| Crystal | Bandgap (eV) |
|---|---|
| TiOBr | 1.65 |
| CuRhO₂ | 1.9 |
| PbO₂ | 1.7 |
| YbAlO₃ | 5.0 |
| Ti₃GaO | 0 |
| PbBiO₂Cl | 2.55 |